| Compound | Energy gap (eV) |
|---|---|
| TmVO₄ | 3.7 |
| Sr0.95Ti0.995Cu0.005O3 | 3.3 |
| CaBi₂Nb₂O₉ | 3.46 |
| Bi₃O₄Cl | 2.8 |
| Ba₂Sb₂O₂S₃ | 2.78 |
| HoVO₄ | 3.79 |
| Sm₄Se₃O₄ | 1.9 |
| LaMg0.6667Ta0.3333O3 | 4.6 |
| C₃₀H₃₈N₂O₂S₂ | 2.52 |
| Ba₃Zn₆(TeO₆)(Si₂O₇)₂ | 4.4 |